Laboratory data

[experimental] MgMnGe (P4/nmm, powder): unit cell = c = 6.535 Å
[experimental] C12H26Cl2N2O4Pd (P-1, 100 K): unit cell = 8.47 Å³ per atom
[experimental] MnSnRh2 (Fm-3m): unit cell = a = 6.252 Å, 15.27 Å³ per atom
[experimental] Ti0.99Nb0.01O2 (P42/mnm): unit cell = a = 4.596 Å, c = 2.957 Å
[experimental] K3Ta3B2O12 (P-62m): unit cell = a = 8.782 Å, c = 3.899 Å, 13.02 Å³ per atom
[experimental] Y1.2La0.8Ni7 (R-3m, 3-layer polytype): unit cell = a = 5.007 Å, c = 36.488 Å
[experimental] Cu3TeS3Cl (R3m): unit cell = a = 7.35 Å, c = 10.387 Å, 20.25 Å³ per atom
[experimental] SmAl1.05Ge0.96 (I41md, 295 K): unit cell = a = 4.193 Å, c = 14.573 Å
[experimental] SrV2CuO7 (Pnma): unit cell = a = 14.47 Å, b = 5.47 Å, c = 7.42 Å, 13.35 Å³ per atom
[experimental] Y1.86Ca0.1Ho0.04O3 (Ia-3, doped, cubic bixbyite, 300 K): unit cell = a = 10.608 Å
[experimental] C5H11O5N (Cc, 122 K): unit cell = 8.36 Å³ per atom
[experimental] SrV2P2O10 (Fdd2, 293 K): unit cell = a = 11.992 Å, b = 15.932 Å, c = 7.222 Å, 11.50 Å³ per atom
[experimental] CdH8C2S2I2N4 (P21/c, 293 K): unit cell = 15.94 Å³ per atom
[experimental] Y0.995Eu0.005OBr (P4/nmm, 300 K): unit cell = a = 3.839 Å
[experimental] La3Pd4Zn4 (Immm): unit cell = a = 14.407 Å, b = 7.436 Å, c = 4.195 Å
[experimental] Sn(Mo3S4)2 (R-3, polycrystal): unit cell = a = 9.176 Å, c = 11.394 Å